Band gap
- BaMn₂Sb₂: 0.41 eV
- manganese orthotellurate (Mn₃TeO₆): 2.6 eV
- barium manganese arsenide (BaMn₂As₂): 0.86 eV
- Mn₃AlN: 0 eV
- Mn₂Ga₂S₅: 1.58 eV
- Hg0.85Mn0.15Se: 0.41 eV
- YNMO (Y₂NiMnO₆): 1.68 eV
- Ca₃Mn₂O₇: 1.29 eV
- Sr2Ti0.6Mn0.4O4: 1.8 eV
- Mn0.55Zn0.45GeN2: 2.6 eV